Reported measurements

compound	unit cell (experimental)
Ni2Si (Pnma, orthorhombic Pnma, Pnma setting)	a = 4.99 Å